Some typical values of the gap are 0.24 eV for Mg3Sb1.1Bi0.9 and 0 eV for potassium vanadium antimonide.